What is the bandgap of PdSi? It has none, as it is a metal. PdPAs exhibits a bandgap of 0.45 eV. Pd4Se is a metal (E_g = 0 eV). For PdGa5, the bandgap is zero. YbPd is a metal (E_g = 0 eV). Pd2Sn is a metal (E_g = 0 eV). For PuPd3, the bandgap is zero. What is the bandgap of CePdIn? It has none, as it is a metal. For CePd5Al2, the bandgap is zero. P2Pd3S8 has a bandgap of 2.12 eV.